InPt3 is metallic, so its band gap is 0 eV.

Cs2InAgBr6 exhibits a band gap of approximately 2.36 eV.

Ag2In2SiSe6 is characterized by a band gap of 1.68 eV.

Take the band gap of Na3InP2 to be around 1.37 eV.